Table 1. Band gap of some solids
Material	Eg (eV)
NiAg2O2	0
Nd2Hf2O7	5.0
Ca4Bi6O13	2.82
Sr2YNbO6	3.9
Sr2CrNbO6	2.36
SmNbO4	4.95